Sb2S3 (Pnma) was studied experimentally, and its melting point equals 823 K.
MgCu2 (Fd-3m) was studied experimentally, and its melting point equals 1070 K.
SrHfO3 (Pm-3m) was studied experimentally, and its melting point equals 3003 K.
As measured, Er (P63/mmc) is found to have a melting point of 1802 K.